MgO (Fm-3m, polycrystal, 298 K): Logarithmic pressure derivative of the thermal conductivity, d ln(kappa)/dP, of a ceramic near 298 K, from measurements up to 5 GPa; positive means the conductivity rises with pressure by measurement -> value 4.7 %/GPa
BaIrO3 (C2/m, 9-layer polytype, powder, 295 K): relative change of the lattice constant a with pressure, up to 10 GPa at room temperature by measurement -> value -0.22 %/GPa